Consider PbGd₂Te₄, which has a band gap of 0.46 eV.

CuPb₁₃Sb₇S₂₄ is a semiconductor whose band gap is 1.44 eV.

How wide is the band gap in Pb₁₉As₂₆S₅₈? It's 1.59 eV.

How wide is the band gap in ScNb(PbO₃)₂? It's about 3.2 eV.

E_g(PbCl₂) = 4.88 eV.

Going from AgPbSbS₃ to Pb₂V₂Se₂O₁₁, the band gap rises from 1.5 eV to 2.39 eV.

The band gap is 4.15 eV in CsPbCO₃F, against 2.4 eV in Pb₃P₂S₈.

What is the band gap of Pb0.83Sn0.17Se? It is 0.11 eV.